GeFe2O4 exhibits a band gap of 2.3 eV. What is the band gap of BaFe2Al9? It has none, as it is a metal. The band gap is 1.55 eV in Cs2FeAgCl6, against 0.5 eV in LuFe2O4. GaFeO3 is a semiconductor whose band gap is approximately 2.7 eV. For UFe2Si2, the band gap is zero. Ca3Fe2Cl2O5 is a semiconductor with a band gap of 2.08 eV. What is the band gap of FeGa2.466Al0.534? It is around 0.35 eV. FeSi4P4 possesses a band gap of 1.18 eV. The valence and conduction bands of Fe0.17ZrSe2 are separated by 0.43 eV.